The bandgap is 4.35 eV in Si₃(BiO₃)₄, against 2.47 eV in Cs3Bi0.4Sb1.6Br9.